The accepted value for the band gap of CsBiGeS₄ is approximately 2.28 eV.

The valence and conduction bands of LaS1.86Se0.14 are separated by approximately 2.5 eV.

Another example is Rb₂Sn₂S₈, with a band gap of approximately 2.16 eV.

Another example is C₃₀H₃₈N₂O₂S₂, with a band gap of approximately 2.52 eV.

For cerium(III) sulfide, the band gap is about 2.0 eV.

Na₈Pb₂(Ge₂S₆)₂ has a band gap of around 2.43 eV.

The band gap is 2.87 eV in La₅As₂S₉Cl₃, against 1.5 eV in nickel gallium sulfide (NiGa₂S₄).

Zn₅In₂S₈ is a semiconductor whose band gap is 2.84 eV.

How wide is the band gap in CsCuS₆? It's approximately 2.2 eV.